Laboratory data

## Li2PdO2 (Immm)
Experimental results
unit cell: a = 2.975 Å, b = 3.74 Å, c = 9.354 Å, 10.41 Å³ per atom

## YbGa5Co (P4/mmm, 298 K)
Experimental results
unit cell: a = 4.19 Å, c = 6.727 Å, 16.87 Å³ per atom

## Co3Pt (Pm-3m)
Experimental results
unit cell: a = 3.664 Å

## Co2.3Fe1.7N (Pm-3m, 25 nm)
Experimental results
unit cell: a = 3.761 Å

## Y0.5Yb0.5PO4 (I41/amd, 293 K)
Experimental results
unit cell: a = 6.846 Å, c = 5.993 Å

## La2Ni5B4 (C2/m)
Experimental results
unit cell: 12.73 Å³ per atom

## Ti0.5Nb0.5S2 (P-3m1)
Experimental results
unit cell: a = 3.388 Å, c = 5.778 Å

## FeH12C2N2Cl4 (Pccn, 253 K)
Experimental results
unit cell: a = 7.176 Å, b = 7.21 Å, c = 19.128 Å, 11.78 Å³ per atom

## Sc0.92Ta1.08N1.96O0.04 (P63/mmc, film)
Experimental results
unit cell: a = 3.015 Å, c = 10.471 Å

## CsSnI3 (Pnma, 300 K)
Experimental results
unit cell: a = 10.35 Å, b = 4.763 Å, c = 17.684 Å

## Tb5AgS8 (I-43d)
Experimental results
unit cell: a = 8.35 Å

## H5NF2 (Pmna)
Experimental results
unit cell: a = 8.408 Å, b = 3.67 Å, c = 8.163 Å, 7.87 Å³ per atom

## Na2C2 (I41/acd, powder, 10 K)
Experimental results
unit cell: a = 6.752 Å, c = 12.637 Å

## PbS0.42Se0.58 (Fm-3m)
Experimental results
unit cell: a = 6.045 Å

## EuHg2 (P6/mmm)
Experimental results
unit cell: a = 4.97 Å, c = 3.705 Å, 26.42 Å³ per atom

## C12H4O2S5 (P-1, 100 K)
Experimental results
unit cell: 13.10 Å³ per atom

## Zr0.9231Sc0.0769O1.9615 (P42/nmc, nanostructure)
Experimental results
unit cell: c = 5.142 Å

## Ba8Cu5.21Si6.79Ge33.34Sn0.57 (Pm-3n, type-I clathrate)
Experimental results
unit cell: a = 10.658 Å

## NiRh2S4 (Fd-3m, ceramic, cubic spinel)
Experimental results
unit cell: a = 9.71 Å

## Ag2Te (P21/c)
Experimental results
unit cell: 22.61 Å³ per atom

## MoWS4 (P63/mmc)
Experimental results
unit cell: c = 12.305 Å

## TlDyP2Se6 (P21, powder, 293 K)
Experimental results
unit cell: b = 7.523 Å

## GeH10C4S2F4 (P21/c, 120 K)
Experimental results
unit cell: 10.28 Å³ per atom

## VO2 (P21/c, powder)
Experimental results
unit cell: a = 5.756 Å, b = 4.529 Å, c = 5.378 Å

## LiVSi2O6 (C2/c)
Experimental results
unit cell: 10.33 Å³ per atom

## CuCl2 (C2/m, powder, 298 K)
Experimental results
unit cell: a = 6.904 Å, b = 3.3 Å, c = 6.824 Å

## ZrAl (Cmcm)
Experimental results
unit cell: a = 3.353 Å, b = 10.866 Å, c = 4.266 Å

## W0.6Ir0.4B2 (P63/mmc)
Experimental results
unit cell: a = 2.926 Å, c = 7.54 Å

## Eu3TaAs3O (Pnma)
Experimental results
unit cell: a = 6.327 Å, b = 10.62 Å, c = 12.804 Å, 26.89 Å³ per atom

## Cd2PCl2 (P21/c)
Experimental results
unit cell: 23.90 Å³ per atom

## H7C6NO2 (P21/c, 220 K)
Experimental results
unit cell: 9.32 Å³ per atom

## ZrMo2 (Fd-3m)
Experimental results
unit cell: a = 7.58 Å